It takes around 2.14 eV to lift an electron across the band gap of trilead tetraoxide (Pb3O4). For La2PbSe4, Eg = 1.26 eV. Pb0.94Ge0.06Se's band gap is approximately 0.28 eV. What is the band gap of PbBi2Se4? It is about 0.32 eV. The valence and conduction bands of lead oxymolybdate (Pb2MoO5) are separated by 4.25 eV. PbTa4O11 has a 3.8 eV band gap.